Tl3PbCl5 (P41) by measurement -> unit cell a = 8.448 Å, c = 14.912 Å, 29.56 Å³ per atom